Sb2Te3 (R-3m, 6-layer polytype, film, 3 layers): Gap opened in the topological surface states by coupling of the top and bottom surfaces of a (0001) sheet 3 quintuple layers thick (not the gap between bulk-like bands; it shrinks with thickness and nearly vanishes at 4 quintuple layers) by measurement -> value 60 meV
La2NiO4 (Cmce, film, 12 nm, 16 K): Increase of the antiferromagnetic zone-boundary magnon energy at (1/4,1/4), about 20%, when biaxial strain in the NiO2 plane goes from tensile (on SrTiO3, in-plane a = 3.905 Å) to compressive (on LaAlO3, a = 3.793 Å), a nominal change of -2.9%; positive means higher under compression by measurement -> value 18 meV
LaCoO3 (C2/c): Charge gap seen in optical conductivity in the low-temperature insulating state of LaCoO3, whose ground state is non-magnetic (the gap itself, not a shift); the crystal is a paramagnetic metal above about 500 K by measurement -> value 300 meV
SiC (R3m, 15-layer polytype, 77 K): Ga acceptor ionization energy (level above the valence-band top) in 15R-SiC, for the shallower of the two hexagonal-like Si sites; dilute Ga, about 1e18 cm-3; +/-2 meV by measurement -> value 282 meV
ZrTe5 (Cmcm, film, 4 layers): Downward shift of the Fermi level relative to the bands when ZrTe5 is thinned from bulk to four layers (two unit cells); approximate, positive means a lower Fermi level, and not a change of the band gap by measurement -> value 160 meV
Si (Fd-3m): Depth below the conduction-band minimum of the second donor level (+/2+) of substitutional Te in silicon: ground-state binding energy of singly ionised Te+, dilute limit (positive = below the band edge) by measurement -> value 410.8 meV
C (P6/mmm, film, 5 layers, 30 K): Fermi level minus Dirac-point energy in graphene with 0.08 at.% N, about 90% of it substitutional (positive: electron doping; 0 in the undoped sample; ±10%) by measurement -> value 80 meV
InP (F-43m): Urbach width of the absorption edge (not a gap shift) of InP doped with 6.5e18 S per cm3, independent of temperature; broadened from 8.7 meV in semi-insulating InP:Fe at room temperature by measurement -> value 21.5 meV
MnTe (P63/mmc, 5 K): Overall magnon (spin-wave) bandwidth of MnTe doped with about 3% Li, at 5 K, reduced from 35 meV in undoped MnTe by measurement -> value 32 meV
SiC (P63mc, 6-layer polytype): Depth below the conduction-band edge of the third of three deep acceptor-like oxygen-related levels in O-implanted 6H-SiC; dilute O, structure not identified and possibly a complex rather than isolated O on a C site by measurement -> value 610 meV
Ba(MnAs)2 (I4/mmm, powder, 5 K): Exchange constant times Mn spin, S·Jc, between Mn neighbours in adjacent planes along c, in the G-type antiferromagnetic state (Heisenberg energy J Si·Sj per pair; positive favours antiparallel spins) by measurement -> value 1.8 meV
SnO (P4/nmm, film): Apparent acceptor activation energy (level above the valence band top, positive into the gap) in SnO doped with 1.1e20 cm-3 Ga (about 0.38% of the Sn sites), from the temperature dependence of the Hall hole density. It is down from 43 meV at 7.0e19 cm-3 Ga and 74 meV undoped, probably as an impurity band forms by measurement -> value 14 meV